CePtAl3 is metallic, so its gap is 0 eV.

Al0.44In0.56P is characterized by a gap of about 2.33 eV.

How wide is the gap in Cs2AgSbBr6? It's approximately 1.64 eV.

The valence and conduction bands of Ag2CrO4 are separated by 1.8 eV.

The accepted value for the gap of Al2Ag2Bi2S3Cl8 is about 2.2 eV.

What is the gap of Ag3SbS3? It is about 1.8 eV.